| Material | Band gap (eV) |
|---|---|
| Cu₃Au | 0 |
| AuPb₂ | 0 |
| Cs₂Au₂I₆ | 1.31 |
| Rb₂Au₂I₆ | 1.11 |
| Ag₃AuTe₂ | 0.58 |
| NdAl₄Ge₂Au | 0 |
| gold monoselenide (AuSe) | 0.6 |
| CaAuIn₂ | 0 |
| cesium auride | 2.5 |
| LaAuSb₂ | 0 |